According to lab measurements, V5Si3 (I4/mcm) has a unit cell of a = 9.429 Å, c = 4.756 Å, 13.21 Å³ per atom.